The band gap of Ba0.75Sr1.25ZnWO6 is 3.58 eV. Another example is ZnGeGaN₃, with a band gap of about 3.03 eV. Take the band gap of zinc monoantimonide (ZnSb) to be 0.56 eV. The accepted value for the band gap of zinc germanium nitride (ZnGeN₂) is about 3.3 eV. It takes 2.1 eV to lift an electron across the band gap of ZnCdSe₂. Another example is ZnCe₆Si₂S₁₄, with a band gap of 1.8 eV.